Laboratory data

## NaMnAs (P4/nmm, powder, for Mn, 14 K)
Lab-measured results
ordered moment: 4.01 μB